Laboratory data

CrCoNi (Fm-3m, face-centered cubic solid solution, 300 K) | lab-measured | unit cell a = 3.56 Å
Zr0.88NiBi (F-43m) | lab-measured | unit cell a = 6.19 Å
CeCuAl (P-62m) | lab-measured | unit cell a = 7.176 Å, c = 4.198 Å
Ce2InGe2 (P4/mbm) | lab-measured | unit cell a = 7.563 Å, c = 4.381 Å, 25.06 Å³ per atom
EuPo (Fm-3m) | lab-measured | unit cell a = 6.72 Å, 37.93 Å³ per atom
NpPdSn (P-62m) | lab-measured | unit cell a = 7.508 Å, c = 4.095 Å
Hg5Br2O4 (Ibam) | lab-measured | unit cell a = 6.185 Å, b = 11.888 Å, c = 11.746 Å, 19.63 Å³ per atom
DyC4O12N3H10 (P-1, 296 K) | lab-measured | unit cell 9.94 Å³ per atom
LiPr2IrO6 (P21/c) | lab-measured | unit cell a = 5.459 Å, b = 5.722 Å
Li3HSe (Pm-3m, powder, cubic antiperovskite, 300 K) | lab-measured | unit cell a = 3.974 Å
SbSeI (Pnma) | lab-measured | unit cell c = 10.393 Å
La0.79Y0.21H2 (Fm-3m) | lab-measured | unit cell a = 5.614 Å
TbRuAsO (P4/nmm) | lab-measured | unit cell a = 4.027 Å
PtBr3 (R-3) | lab-measured | unit cell a = 22.318 Å, c = 9.034 Å
CaCeC2O6F (C2/c) | lab-measured | unit cell 12.14 Å³ per atom
Gd3NiSi2 (Pnma) | lab-measured | unit cell b = 4.149 Å
LaAgAl3 (Cmcm, polycrystal) | lab-measured | unit cell b = 10.867 Å
C18H16O2 (C2/c, 293 K) | lab-measured | unit cell a = 26.69 Å, b = 7.591 Å, c = 16.814 Å
Li3PO4 (Pmn21) | lab-measured | unit cell a = 6.115 Å, b = 5.234 Å, c = 4.845 Å
C3H12O2N12 (P-1, 200 K) | lab-measured | unit cell 9.06 Å³ per atom
NdBi2ClO4 (P4/mmm) | lab-measured | unit cell a = 3.908 Å, c = 8.988 Å, 17.16 Å³ per atom
ZrMnSi2 (Immm) | lab-measured | unit cell a = 5.167 Å, b = 7.892 Å, c = 17.324 Å, 14.72 Å³ per atom
Mg2Cu2P2H12O15 (C2/c) | lab-measured | unit cell 8.86 Å³ per atom
LaGe3 (R-3m, powder) | lab-measured | unit cell a = 6.376 Å, c = 22.272 Å